AgAlGeSe₄ ($E_g$ = 2.02 eV) is a semiconductor. K₄GeSe₄ is a semiconductor. Its forbidden gap is 2.46 eV. The conduction band of Hg₂GeSe₄ lies about 1.17 eV above its valence band. The forbidden gap in GeAs₂ amounts to approximately 1.06 eV. Mg₂GeSe₄ possesses a forbidden gap of 2.02 eV. With a forbidden gap of about 0.8 eV, GeAs is a semiconductor.